Laboratory data

| formula | unit cell, measured |
|---|---|
| Na3CdSbSe4 (P21/c, 293 K) | 26.2 Å³ per atom |
| HfRe2 (P63/mmc) | a = 5.24 Å, c = 8.58 Å |
| Cu2CdGeSe4 (Pmn21, powder) | a = 8.06 Å, b = 6.88 Å, c = 6.6 Å |
| SrCd (Pm-3m) | a = 4 Å, 32.1 Å³ per atom |